Measured properties

## MnCl2 (R-3m, 298.15 K)
Experimental results
heat capacity: 72.9 J/(mol K)

## CH2N4 (P1, 298.15 K)
Experimental results
heat capacity: 76.51 J/(mol K)

## GaAs (F-43m, 298.15 K)
Experimental results
heat capacity: 46.2 J/(mol K)

## NaNO3 (R-3c, 298.15 K)
Experimental results
heat capacity: 92.9 J/(mol K)

## AlN (P63mc, 300 K)
Experimental results
heat capacity: 29.84 J/(mol K)

## NaIO3 (Pnma, 298.15 K)
Experimental results
heat capacity: 92.05 J/(mol K)

## Al2SiO5 (P-1, 298.15 K)
Experimental results
heat capacity: 122 J/(mol K)

## CsPbI3 (Pnma, powder, delta (room-temperature polymorph), 298.15 K)
Experimental results
heat capacity: 128.6 J/(mol K)

## InSe (P63/mmc, 298.15 K)
Experimental results
heat capacity: 49.42 J/(mol K)

## ZrN (Fm-3m, 298 K)
Experimental results
heat capacity: 40.4 J/(mol K)

## Nd4Ga4O12 (Pnma, 295 K)
Experimental results
heat capacity: 423 J/(mol K)

## C7H6N2 (P21, 298.15 K)
Experimental results
heat capacity: 128.8 J/(mol K)

## I2 (Cmce, 298.15 K)
Experimental results
heat capacity: 54.4 J/(mol K)

## Am (P63/mmc, 298.15 K)
Experimental results
heat capacity: 25.5 J/(mol K)

## KF (Fm-3m, 295 K)
Experimental results
heat capacity: 48.8 J/(mol K)

## DyI3 (R-3, 298.15 K)
Experimental results
heat capacity: 103.4 J/(mol K)